With a band gap of 3.5 eV, CuScO2 is a wide-gap material.

For EuCu5, the band gap is zero.

What is the band gap of EuScCuS3? It is around 1.63 eV.

The conduction band of Ag1.5Cu1.5PS4 lies 2.37 eV above its valence band.